For Ti0.995Cu0.005O2, E_g = 3.17 eV.

KZn2BO3Cl2 is an insulator with an energy gap of about 6.39 eV.

The conduction band of DyV2BiO8 lies around 2.66 eV above its valence band.

It takes around 0.7 eV to lift an electron across the energy gap of SnO.

BaAl2B2O7 is an insulator whose energy gap is approximately 6.19 eV.

For KTaO3 (perovskite), the energy gap is 3.57 eV.

ReO3 is a metallic conductor, and has no energy gap.

Consider La2Mn2Se2O3, which has an energy gap of approximately 1.38 eV.

The energy gap of LaCoPO is 0 eV, as it is metallic.

How wide is the energy gap in Y3Si5N9O? It's around 4.0 eV.